The accepted value for the forbidden gap of Tl₂SnS₃ is about 1.44 eV. Li₂BaSnSe₄ possesses a forbidden gap of approximately 2.18 eV. With a forbidden gap of about 3.1 eV, Na₂ZnSnS₄ is a wide-gap material. CdSnP₂'s forbidden gap is 1.17 eV. The forbidden gap is 2.42 eV in CsSnBrCl₂, against 0.21 eV in Sn1.03Te. For Cu2ZnSn0.8Si0.2Se4, the forbidden gap is around 1.3 eV. With a forbidden gap of approximately 2.75 eV, Bi₂Sn₂O₇ is a semiconductor. Eg(Nb₂Sn₂O₇) = 2.3 eV. Another example is Pb0.85Sn0.15Te, with a forbidden gap of around 0.11 eV.